The conduction band of La3AsS5Br2 lies about 2.83 eV above its valence band.

E_g(Na6Cd7S10) = 2.62 eV.

The conduction band of Cu3NbS3.4Se0.6 lies about 2.44 eV above its valence band.

E_g(Cu2CdGeS2.4Se1.6) = 1.75 eV.

K2Zn3S4 is a wide-gap material. Its bandgap is 3.7 eV.

Pb7Sb8S19 is a semiconductor with a bandgap of 1.4 eV.